Gap
- LaPt3Si: 0 eV
- osmium disilicide (OsSi2): 1.4 eV
- Mg3Al2Si3O12: 8.7 eV
- niobium disilicide: 0 eV
- Ag2In2SiSe6: 1.68 eV
- Mg2Ge0.4Si0.6: 0.75 eV
- TaGe0.5Si1.5: 0 eV
- YbCu2Si2: 0 eV
- SiSbTe3: 0.6 eV
- Co(SiP)3: 1.46 eV